Zn2BHO4 is known to have an energy gap of 5.33 eV. SiHO0.14's energy gap is 2.47 eV. What is the energy gap of VH0.5? It has none, as it is a metal. C16H24Cl4CuN2 is characterized by an energy gap of 2.53 eV.